Laboratory data

Researchers measured GdCoIn5 (P4/mmm, 300 K) and found that its heat capacity is 186 J/(mol K).